Bandgap
- SiH0.8O0.1Cl0.1: 2.53 eV
- Si6O3H6: 2.6 eV
- YSi3Ni: 0 eV
- Fe5Si3: 0 eV
- ScPdSi: 0 eV
- SiSn2S4: 2.0 eV
- Ag8SiSe6: 0.97 eV
- Ni3Si: 0 eV
- GdCo9Si4: 0 eV
- Tl2SiSe3: 2.1 eV